Al2CdSe4 possesses a bandgap of approximately 2.95 eV.

The bandgap of LuAl3 is 0 eV, as it is metallic.

What is the bandgap of CeAl2Ga2? It has none, as it is a metal.

What is the bandgap of Al2Mg3? It has none, as it is a metal.